Silver iodate is known to have a band gap of 3.4 eV.

It takes approximately 3.28 eV to lift an electron across the band gap of dysprosium orthochromite (DyCrO3).

It takes 0.62 eV to lift an electron across the band gap of distrontium iridium tetroxide.

With a band gap of approximately 1.18 eV, Ba2MnO2Ag1.86Se2 is a semiconductor.

Another example is YTiO3, with a band gap of 1.0 eV.

The band gap in Ca3Cu2O4Cl2 amounts to about 1.4 eV.

The accepted value for the band gap of silver(I) sulfite (Ag2SO3) is around 3.31 eV.

The accepted value for the band gap of cerium scandate (CeScO3) is around 2.91 eV.

The accepted value for the band gap of K0.8Ti1.73Li0.27O4 is 3.79 eV.

CsLi0.2W1.8O6 (Eg = 3.5 eV) is a wide-gap material.